Take the forbidden gap of LiF to be 13.7 eV. AgF's forbidden gap is 2.8 eV. BaF₂ has a forbidden gap of approximately 10.59 eV. What is the forbidden gap of BaAlBO₃F₂? It is 7.52 eV. NiF₂ is an insulator whose forbidden gap is 9.0 eV. CsF (E_g = 9.9 eV) is an insulator. For TaO₂F, E_g = 4.1 eV. E_g(AgF₂) = 2.2 eV. CH₆BF₄N₃ is an insulator with a forbidden gap of 6.42 eV. RbF's forbidden gap is 10.3 eV.